Experimental results

- LuNi2B2C (I4/mmm, 77 K): elastic constant C33 (lab-measured) 307 GPa